Ca2InN has no bandgap: it is a metal.

NaInS0.5Se1.5 has a bandgap of 2.48 eV.

The conduction band of In2FeS3.6Se0.4 lies around 1.33 eV above its valence band.

V3In is a metal, with no bandgap.

What is the bandgap of Hf2InC? It has none, as it is a metal.

Take the bandgap of TlInTe2 to be about 0.86 eV.

The accepted value for the bandgap of In4S5 is 0.9 eV.

What is the bandgap of In2Au? It has none, as it is a metal.

It takes approximately 0.71 eV to lift an electron across the bandgap of CuInSnSe4.

Eg(NaInO2) = 3.9 eV.